MnV2O6
Gap: 1.31 eV

VS4
Gap: 1.0 eV